$E_g$(Cu2ZnSn0.5Ge0.5S4) = 1.94 eV.

SrY₂S₄ has a 3.1 eV band gap.